| Compound | Eg (eV) |
|---|---|
| CuNi(CN)4 | 2.7 |
| NiNb3S6 | 0 |
| UNi2Ga | 0 |
| ZrNi2Sn | 0 |
| Ni(HO)2 | 3.5 |
| DyNiSb | 0.13 |